What is the forbidden gap of GdMo6S8? It has none, as it is a metal. Eg(HfS1.6Se0.4) = 1.73 eV. RbCuZrS3 possesses a forbidden gap of approximately 1.44 eV. For InCuSeS, Eg = 1.2 eV. It takes around 2.34 eV to lift an electron across the forbidden gap of KYbSiS4. Zirconium disulphide has a 1.68 eV forbidden gap.